Co0.6Zn0.4Fe2O4's band gap is 1.32 eV.

Fe₂SiSe₄ (E_g = 0.66 eV) is a semiconductor.

For Fe₃Se₄, the band gap is zero.

FeTa₃S₆ is a metal, with no band gap.